| Material | Bandgap (eV) |
|---|---|
| EuCu2SnSe4 | 1.55 |
| Na4SnSe4 | 2.17 |
| Sn2SbSe2I3 | 1.22 |
| SrGeOSe2 | 3.16 |
| AuSe | 0.6 |
| GaSe | 2.05 |